Laboratory data

HoCoO3 (Pnma, of the Ho moments, at 1.5 K, by neutron diffraction, on a polycrystal, for Ho) by measurement -> magnetic order antiferromagnetic
HoCdCu4 (F-43m, powder, cubic C15b, 4 K) by measurement -> magnetic order antiferromagnetic
Mn2FeWO6 (R3, at low temperature) by measurement -> magnetic order antiferromagnetic
Nd2NiO4 (Cmce, of the Ni moments, by neutron diffraction, on a polycrystal, for Ni) by measurement -> magnetic order antiferromagnetic
Dy2BaNiO5 (Immm, powder, orthorhombic Immm spin-chain nickelate) by measurement -> magnetic order antiferromagnetic
CaV2(PO5)2 (Fdd2, down to 0.4 K, from specific heat in varied fields, on a polycrystal) by measurement -> magnetic order antiferromagnetic
Pr2Fe2Se2O3 (I4/mmm, of the Fe moments, in a 2k pattern, at 1.5 K, by neutron diffraction, on a powder, for Fe) by measurement -> magnetic order antiferromagnetic
GdPS (Pnma, by magnetisation, on a single crystal, at low temperature) by measurement -> magnetic order antiferromagnetic
BaFe2Se4 (I4/m, with canted moments, at 2 K, by neutron diffraction, on a powder) by measurement -> magnetic order antiferromagnetic
Rh3S4 (C2/m, down to 4.5 K) by measurement -> magnetic order none
RbVI3 (P63cm, by neutron scattering, at low temperature) by measurement -> magnetic order antiferromagnetic
CuAs2O4 (P42/mbc, tetragonal trippkeite (schafarzikite type)) by measurement -> magnetic order ferromagnetic
SrFeO2F (Pm-3m, powder, cubic perovskite, random O/F, 300 K) by measurement -> magnetic order antiferromagnetic
B6Co12La (R-3m, in an incommensurate conical structure) by measurement -> magnetic order ferromagnetic
CeIrSb (Pnma, down to 5 K, by antimony NMR, on a powder) by measurement -> magnetic order none
HoPtSi (Pnma, in a collinear pattern, at 1.5 K, by neutron diffraction) by measurement -> magnetic order antiferromagnetic
Er2Ti2O7 (Fd-3m, cubic pyrochlore, 0.3 K) by measurement -> magnetic order antiferromagnetic
FeGeU (P21/m, down to 0.4 K, by heat capacity, on a pressed powder) by measurement -> magnetic order none
NdPd3S4 (Pm-3n, down to 0.4 K, from heat capacity and magnetic susceptibility) by measurement -> magnetic order antiferromagnetic
GdFe4P12 (Im-3, of the Gd moments, at low temperature, for Gd) by measurement -> magnetic order ferromagnetic
Yb2CdS4 (Fd-3m, from susceptibility and specific heat, on a polycrystal) by measurement -> magnetic order antiferromagnetic
Fe3Pb4ClO8 (P4/mmm, with antiparallel neighbours along all three axes, at 10 K, by neutron diffraction, on a powder) by measurement -> magnetic order antiferromagnetic
YbNiSn (Pnma, of the Yb moments, with canted moments, at low temperature, for Yb) by measurement -> magnetic order ferromagnetic
Ba2NdMoO6 (C2/m, with both Nd and Mo moments ordered, at low temperature) by measurement -> magnetic order antiferromagnetic